The bandgap of iron monoboride is 0 eV, as it is metallic. The bandgap of niobium diboride (NbB₂) is 0 eV, as it is metallic. BTa₂ is a metal, with no bandgap. LuB₂Ru₃ is a metal, with no bandgap. BC₂N possesses a bandgap of approximately 2.0 eV. LaNiBN has no bandgap: it is a metal. Niobium monoboride is a metal, with no bandgap. BMo₂ is a metal ($E_g$ = 0 eV). Dicobalt boride has a bandgap of 0 eV. It is a metal. The bandgap of LuCo₃B₂ is 0 eV, as it is metallic.